Band-gap energy
- Sr2Ni0.8Zn0.2TeO6: 3.76 eV
- BaNi2As2: 0 eV
- NiSbS: 0 eV
- LuNi4P2: 0 eV